Some typical values of the band gap are 0.9 eV for IrS2, 1.5 eV for Sm2Mn3Sb4S12, 2.1 eV for Tl4GeS4 and 1.95 eV for SnS1.76Se0.24.